Table 4. Band gap of some solids
Material	E_g (eV)
CuTaO3	2.23
UCu2Ge2	0